Band gap
- GaAs0.5Sb0.5: 0.81 eV
- Li0.2Na0.8AsSe2: 1.57 eV
- CdSnAs₂: 0.26 eV
- CaNi₂As₂: 0 eV
- KCa₂Fe₄As₄F₂: 0 eV
- ZnSnAs₂: 0.7 eV